Some typical values of the bandgap are 2.67 eV for CdGa2S2Se2 and 1.38 eV for In2FeS4.